CdHgC₄(SN)₄ is a wide-gap material with a band gap of approximately 3.27 eV. What is the band gap of KHgC₄? It has none, as it is a metal. E_g(K₂Pb₃C₃O₉F₂) = 4.32 eV. Na₃C₃N₃O₃'s band gap is about 5.06 eV. What is the band gap of Pu₂C₃? It has none, as it is a metal. Nb₂AlC is a metal (E_g = 0 eV). EuC₄O₄ has a 2.64 eV band gap. For CeB₂Rh₂C, the band gap is zero. For LaC₂, the band gap is zero. Y₂FeC₄ has no band gap: it is a metal.